Experimental results

According to lab measurements, Sm2Zr2O7 (Fd-3m, polycrystal, 100% dense, 295 K) has a thermal conductivity of 2.04 W/(m K).
According to lab measurements, Sc2O3 (Ia-3, polycrystal, 300 K) has a thermal conductivity of 17 W/(m K).
According to lab measurements, SiC (P63mc, 4-layer polytype, in the basal plane, 300 K) has a thermal conductivity of 415 W/(m K).
According to lab measurements, Cu2ZrS3 (R3, 3-layer polytype, polycrystal, 92.5% dense, 295 K) has a thermal conductivity of 0.83 W/(m K).
In the laboratory, ZnTe (F-43m, 300 K) shows a thermal conductivity of 18 W/(m K).
In the laboratory, CaMg2Sb2 (P-3m1, polycrystal, 295 K) shows a thermal conductivity of 4.55 W/(m K).
In the laboratory, Pb0.6Sn0.4Te0.7Se0.3 (Fm-3m, subtracted, 295 K) shows a thermal conductivity of 0.49 W/(m K).
According to lab measurements, CoSi0.97Ge0.03 (P213, subtracted, 295 K) has a thermal conductivity of 7.3 W/(m K).